| compound | value [mV], experimental |
|---|---|
| WS2 (R3m, film, 1 layer, 6 K): Depth below the conduction band minimum of the third empty in-gap level (state IIb, the upper of a spin-orbit pair) of an isolated Cr atom substituting W in monolayer WS2, by tunnelling spectroscopy at about 6 K (bias in mV, equal to meV; positive means below the band edge; dilute Cr, about 1e10 per cm2) | 220 |